Ag₂ZrF₂(SeO₃)₂
Band gap: 3.12 eV

Mn₄Ta₂O₉
Band gap: 3.5 eV

Y₂O₂S
Band gap: 4.7 eV

Bi₂Ti₂O₇
Band gap: 3.0 eV